PdSe₂ is a narrow-gap material. Its band gap is around 0.4 eV. The conduction band of Li₂ZnGeSe₄ lies 2.5 eV above its valence band. Al0.66In1.34Se3 has a band gap of approximately 2.2 eV. With a band gap of 4.1 eV, Pb₂Ge(SeO₃)₄ is a wide-gap material.